For PdTe, the band gap is zero.

UPd2Sn is a metal, with no band gap.

La3Pd4Ge4 has a band gap of 0 eV. It is a metal.

UPd2Si2 is a metallic conductor, and has no band gap.

Pd3Te is metallic, so its band gap is 0 eV.

Bi2Pd is a metallic conductor, and has no band gap.

The conduction band of ScPdSb lies about 0.23 eV above its valence band.

How wide is the band gap in Pb2Pd(SeO3)2Cl2? It's approximately 1.96 eV.

PdSb has no band gap: it is a metal.

CuPd has a band gap of 0 eV. It is a metal.